Energy gap
- BaZnBO3F: 5.56 eV
- KF: 10.8 eV
- Zn(OH)F: 3.6 eV
- LaS0.813Se0.187F: 2.53 eV
- ZnF2: 7.0 eV
- AgF2: 2.2 eV
- ThNF: 3.0 eV
- MgF2: 12.2 eV
- BiOF: 3.6 eV
- LiBaF3: 9.8 eV